Forbidden gap
- P (black): 0.3 eV
- As0.19P0.81: 0.2 eV